Some typical values of the band gap are 0 eV for IrSiY, 1.49 eV for IrI₃, 0 eV for NpIr₂, 0 eV for CeIr₃B₂, 0 eV for In₃Ir, 0 eV for UIr₂Si₂, 0.06 eV for La₃Ir₃O₁₁, 0 eV for IrMo₃, 0.98 eV for IrSb₂ and 0 eV for IrTi.